Reported measurements

According to lab measurements, Nb5Se4 (I4/m, polycrystal, calorimetric) has a Debye temperature of 298 K.
In the laboratory, Ir0.95Pt0.05Te2 (P-3m1, trigonal 1T (CdI2-type), calorimetric) shows a Debye temperature of 147 K.